{"formula": "Sn0.872In0.112Pd3.04 (Pm-3m)", "source": "measured", "unit cell": "a = 3.984 Å"}
{"formula": "HfN1.20 (Fm-3m, film)", "source": "measured", "unit cell": "a = 4.517 Å"}
{"formula": "HgS0.601Se0.399 (F-43m)", "source": "measured", "unit cell": "a = 5.947 Å"}
{"formula": "LaNiO3 (R-3c, powder, trigonal (rhombohedral) perovskite, hexagonal setting, 300 K)", "source": "measured", "unit cell": "a = 5.462 Å, c = 13.178 Å"}
{"formula": "GdAsTe (Pnma, 153 K)", "source": "measured", "unit cell": "a = 7.561 Å, b = 4.051 Å, c = 9.92 Å"}
{"formula": "KTaTe3 (P21/c, 293 K)", "source": "measured", "unit cell": "33.06 Å³ per atom"}
{"formula": "Na4Zr2TiC4O16 (C2/c)", "source": "measured", "unit cell": "11.19 Å³ per atom"}
{"formula": "Y1.85Zn0.15Ru2O7 (Fd-3m)", "source": "measured", "unit cell": "a = 10.13 Å"}
{"formula": "Li0.09Na0.66Ba0.25Nb0.75Ti0.25O3 (Pm-3m, cubic perovskite, 300 K)", "source": "measured", "unit cell": "a = 3.96 Å"}
{"formula": "YbPd3 (Pm-3m)", "source": "measured", "unit cell": "a = 4.085 Å, 17.04 Å³ per atom"}
{"formula": "HgO2 (Pbca)", "source": "measured", "unit cell": "a = 4.8 Å, b = 6.08 Å, c = 6.01 Å, 14.62 Å³ per atom"}
{"formula": "PbMo0.54W0.46O4 (I41/a)", "source": "measured", "unit cell": "a = 5.442 Å, c = 12.078 Å"}
{"formula": "CrBr2 (C2/m, monoclinic ribbon-chain layered, distorted CdI2-type, 300 K)", "source": "measured", "unit cell": "a = 7.129 Å, b = 3.642 Å, c = 6.258 Å"}
{"formula": "Ag (P63/mmc)", "source": "measured", "unit cell": "a = 2.93 Å, c = 4.79 Å, 17.81 Å³ per atom"}
{"formula": "AgSbTe2 (Pm-3m, 295 K)", "source": "measured", "unit cell": "a = 6.079 Å"}
{"formula": "Fe(OH)2 (P-3m1, powder, 300 K)", "source": "measured", "unit cell": "a = 3.265 Å, c = 4.601 Å"}